Table 3. Gap of some solids
Material	$E_g$ (eV)
ZnSiP2	2.1
FeP2	0.37
LiZnPS4	3.38
ZnSnP14	1.6